Pb19As26S58 exhibits a band gap of 1.59 eV. BaCsFe4As4 has no band gap: it is a metal. Zinc germanium arsenide (ZnGeAs2)'s band gap is 1.15 eV. The band gap of K3Sm(AsS4)2 is approximately 2.2 eV. SrRbFe4As4 is a metallic conductor, and has no band gap. The conduction band of LaOMnAs lies 1.07 eV above its valence band. The accepted value for the band gap of FeAsSe is around 0.6 eV. Another example is Th3As4, with a band gap of 0.43 eV. Cs3BAs2 is characterized by a band gap of 1.8 eV. CsFe2As2 is metallic, so its band gap is 0 eV.